- H2C3INF2 (P-1, 180 K): unit cell (experimental) 15.1 Å³ per atom
- CuTiSnS4 (Fd-3m, powder, 300 K): unit cell (experimental) a = 10.23 Å
- C16H8F2N2O2 (P21/c, 100 K): unit cell (experimental) a = 8.27 Å, b = 6.06 Å, c = 12.25 Å
- MgH18C2S2N2O12 (P-1, 293 K): unit cell (experimental) 8.6 Å³ per atom
- Fe34Co3Ni3 (Im-3m): unit cell (experimental) a = 2.87 Å
- RbVI3 (P63cm): unit cell (experimental) a = 13.86 Å, c = 6.81 Å, 37.8 Å³ per atom
- Bi2S3 (Pnma, powder): unit cell (experimental) b = 3.99 Å
- Sr2HoSbO6 (P21/c, powder): unit cell (experimental) b = 5.84 Å
- Zr2Ni7 (C2/m): unit cell (experimental) b = 8.23 Å
- Er2Si2O7 (P21/c, powder, type D monoclinic, a, setting, 300 K): unit cell (experimental) a = 4.69 Å
- Nb3AgO8 (Ibam): unit cell (experimental) a = 7.34 Å, b = 10.41 Å, c = 7.01 Å, 11.2 Å³ per atom
- C7H7ClN2 (Cc, 293 K): unit cell (experimental) 10.5 Å³ per atom
- ReO3 (Pm-3m, film, 100 nm): unit cell (experimental) a = 3.75 Å
- Ag2NiCrF7 (Imma, powder): unit cell (experimental) a = 7.3 Å, b = 10.29 Å, c = 7.67 Å
- Li6NI3 (Fm-3m, powder): unit cell (experimental) a = 9.53 Å
- C9H8N4O2S (P-1, 120 K): unit cell (experimental) 10.3 Å³ per atom
- NiTe (P63/mmc): unit cell (experimental) a = 3.96 Å, c = 5.35 Å, 18.2 Å³ per atom
- Mo0.923Zr0.038B2 (P6/mmm): unit cell (experimental) a = 3.05 Å, c = 3.14 Å
- Na4Sn3F10 (C2/c): unit cell (experimental) 18.2 Å³ per atom
- CdH12C4N2Cl2 (P21/c, 293 K): unit cell (experimental) 10.1 Å³ per atom
- Nb0.885B2 (P6/mmm, 295 K): unit cell (experimental) a = 3.1 Å, c = 3.32 Å
- SmRh6Ge4 (P-6m2): unit cell (experimental) c = 3.82 Å
- C20H20S4Sn (I-4, 100 K): unit cell (experimental) a = 11.63 Å, c = 7.59 Å, 11.4 Å³ per atom
- Ce3CoGe2 (Pnma): unit cell (experimental) a = 11.95 Å